Values from experiment

formula & method & unit cell \\
\hline
ZnH12C4N5Cl3 (P21/c, 173 K) & experiment & 11.3 Å³ per atom \\
Na2ZrMo3O12 (C2/c) & experiment & 12.6 Å³ per atom \\
LaAlO3 (R-3c, rhombohedral perovskite, hexagonal setting, 300 K) & experiment & a = 5.37 Å, c = 13.11 Å \\
Sm2Co3Al9 (Cmcm, powder) & experiment & a = 12.83 Å \\
CaMnSi (P4/nmm, powder, 300 K) & experiment & a = 4.19 Å \\
UGeTe (I4/mmm) & experiment & a = 4.11 Å, c = 17.6 Å, 24.7 Å³ per atom \\
C8H7CoN3O2S2 (P-1, 298 K) & experiment & 12.5 Å³ per atom \\
C37H19N10 (P-1, 293 K) & experiment & a = 7.22 Å, b = 7.69 Å, c = 14.54 Å \\
C7H9BrN (P1, 298 K) & experiment & 10.7 Å³ per atom \\
Al2Hg3Cl8 (P21/c) & experiment & 28.9 Å³ per atom \\
SnH14C3S3N3 (P-1, 170 K) & experiment & 11.0 Å³ per atom \\
Cs9Tl4O3 (I23, 298 K) & experiment & a = 13.37 Å, 37.4 Å³ per atom \\
FeNi (Fm-3m) & experiment & a = 3.58 Å \\
CdH6C6BrNO3 (P-1, 296 K) & experiment & 12.3 Å³ per atom \\
C5Br4 (Pbcn, 100 K) & experiment & a = 11.38 Å, b = 7.81 Å, c = 16.55 Å, 20.4 Å³ per atom \\
Na3YCl6 (P21/c, 293 K) & experiment & a = 6.86 Å, b = 7.25 Å \\
C6H11N2PSe4 (P-1, 293 K) & experiment & 13.5 Å³ per atom \\
MoP4 (C2/c, 293 K) & experiment & a = 5.31 Å, b = 11.16 Å, c = 5.83 Å \\
Ba2NaNi3O6 (Fmmm) & experiment & a = 8.31 Å, b = 11.22 Å, c = 14.4 Å, 14.0 Å³ per atom \\
GeS2 (P21/c, monoclinic layered, 300 K) & experiment & a = 6.69 Å, b = 16.04 Å, c = 11.42 Å \\
MoTe0.16Se1.82 (P63/mmc, 100 K) & experiment & a = 3.3 Å, c = 13.04 Å \\
Sr1.01Ca0.99N0.94F1.18 (Fd-3m) & experiment & a = 10.34 Å \\
CaSiSnO5 (C2/c) & experiment & c = 7.16 Å \\
Ag2GeS3 (Cmc21, powder, 300 K) & experiment & a = 11.79 Å, b = 7.08 Å, c = 6.34 Å \\